Band gap
- ZrI₂: 0.1 eV
- ZrTe₃: 0 eV
- Ba₂ZrTiO₆: 3.3 eV
- ZrSnS₃: 1.16 eV
- KZrCuSe₃: 0.9 eV
- Zr₃Al₂: 0 eV
- Zr₂Al: 0 eV
- Zr₅Re₂₄: 0 eV
- Zr₂SC: 0 eV
- OV₃Zr₃: 0 eV